Lithium niobate is known to have a bandgap of around 4.0 eV. LiAg3(RuO3)2 possesses a bandgap of 0.1 eV.